Going from Cu0.88Ag0.1InTe2 to Zn3Ga2Te6, the band gap rises from 0.96 eV to 1.53 eV. TeY has no band gap: it is a metal. Molybdenum ditelluride (E_g = 1.0 eV) is a semiconductor. MnCd4Te5 has a band gap of approximately 1.72 eV. The band gap of Pb0.8Sn0.2Te is about 0.2 eV. The accepted value for the band gap of K2ZnTe2 is 3.0 eV. The band gap of ZrGeTe is 0 eV, as it is metallic. The valence and conduction bands of MnCdTe2 are separated by about 2.1 eV. Zn0.1Cd0.9Te0.1S0.9 (E_g = 2.16 eV) is a semiconductor.